| Material | Bandgap (eV) |
|---|---|
| Na6Si3S8O | 3.57 |
| La5Si3 | 0 |
| Mn15Si26 | 0.7 |
| La3Pd4Si4 | 0 |
| LuSi | 0 |
| UAu2Si2 | 0 |